composition	work function (experimental) [eV]
TiTe2 (P-3m1, surface, (001) face, 1T-CdI2 type)	5.5
W (Im-3m, (110) face)	5.219